Table 7. Band-gap energy of some solids
Material	$E_g$ (eV)
SrZn₂P₂	1.7
SrCu₂Sb₂	0